Sodium bromide (NaBr) is an insulator. Its band gap is about 7.5 eV.

The band gap in C16H24Br2Cl2CuN2 amounts to 2.09 eV.